The band-gap energy is 3.29 eV for HoCrO3, 2.36 eV for Sr2CrNbO6, 1.67 eV for CrFeO3 and 0 eV for Cr3Ge.